Another example is HgO, with a bandgap of approximately 2.2 eV. For HgSO₄, the bandgap is around 4.13 eV. Hg is a metallic conductor, and has no bandgap. The valence and conduction bands of Hg₂TeBr₃ are separated by about 2.03 eV. For HgIn₂Te₄, the bandgap is 0.86 eV. The bandgap of Hg₂Ta₂O₇ is 1.8 eV. Cs₂Hg₆S₇'s bandgap is around 1.63 eV. Hg(CNO)₂ ($E_g$ = 4.4 eV) is a wide-gap material. KHg₂ is a metallic conductor, and has no bandgap. For Tl₂HgGeSe₄, the bandgap is approximately 1.28 eV.